B4.3C's energy gap is 2.09 eV.

The valence and conduction bands of B₄C are separated by about 2.09 eV.

For LiC₁₂, the energy gap is zero.

ThNi₂B₂C is a metal (Eg = 0 eV).

YCoC is metallic, so its energy gap is 0 eV.

C₈Cs has an energy gap of 0 eV. It is a metal.

Ce₂C₃ is metallic, so its energy gap is 0 eV.

CsPbCO₃F exhibits an energy gap of 4.15 eV.

The energy gap of CH₆BF₄N₃ is around 6.42 eV.

Nb₂SC is a metal, with no energy gap.